Some typical values of the band gap are 1.2 eV for CrI₃, 0 eV for Cr₂B, 2.3 eV for PbCrO₄, 2.44 eV for SrCrO₄, 0 eV for Cr₃Rh, 0 eV for Cr₃Ge, 2.39 eV for La₂CrO₆, 3.4 eV for Cr₂O₃, 3.53 eV for Cs₂AgBr₂I and 0 eV for Cs.